| Compound | Band gap (eV) |
|---|---|
| Tl | 0 |
| TlInS2 | 2.2 |
| Tl2GeSe3 | 1.7 |
| Tl0.9In0.9Sn0.1Se2 | 1.66 |
| CdTl2Se4 | 0.84 |
| TlGaSn2Se6 | 1.86 |
| Tl2TeI6 | 1.47 |
| AuTl | 0 |
| TlBiS2 | 0.4 |
| AgTlS2 | 1.1 |